The forbidden gap is 0 eV for BaMo6Se8, 1.2 eV for FeZnMo3O8, 0 eV for Mo2GaC and 0 eV for MoC.